| Compound | Band gap (eV) |
|---|---|
| CuSe2Cl | 1.45 |
| BiSeBr | 1.5 |
| Sn4Se3S | 0.94 |
| AgBiSe2 | 0.6 |